Reported measurements

As measured, ZrMnP (Pnma, orthorhombic TiNiSi-type, 50 K) is found to have a saturation moment per atom of 0.63 μB.
SmMn2Ge1.2Si0.8 (I4/mmm, 1.5 K) was studied experimentally, and its saturation moment per atom equals 0.4 μB.
MnNi2Sn (Fm-3m) was studied experimentally, and its saturation moment per atom equals 0.97 μB.
MnFeB2 (Pnma) was studied experimentally, and its saturation moment per atom equals 0.68 μB.
As measured, Ba2ZnReO6 (Fm-3m, powder, 2 K) is found to have a saturation moment per atom of 0.024 μB.
GdPt (Pnma, polycrystal, 4.2 K) was studied experimentally, and its saturation moment per atom equals 3.4 μB.
As measured, Mn1.7Fe1.3Sn (P63/mmc, 5 K) is found to have a saturation moment per atom of 1.2 μB.
UCo0.5Sb2 (P4/nmm, 1.9 K) was studied experimentally, and its saturation moment per atom equals 0.32 μB.
CuSeO3 (Pnma, powder) was studied experimentally, and its saturation moment per atom equals 0.14 μB.
EuPdPb (Pnma, powder, 3 K) was studied experimentally, and its saturation moment per atom equals 2.1 μB.
As measured, PrAlGe (I41md, along c, 2 K) is found to have a saturation moment per atom of 0.82 μB.
As measured, Fe1.6Co0.4MnSi (Fm-3m, L2_1 full Heusler, 3 K) is found to have a saturation moment per atom of 0.82 μB.